Lithium indium oxide (E_g = 4.0 eV) is a wide-gap material.

The bandgap of Na2In2GeS6 is 3.17 eV.